[experimental] NaAlSi (P4/nmm, polycrystal): unit cell = a = 4.119 Å, c = 7.362 Å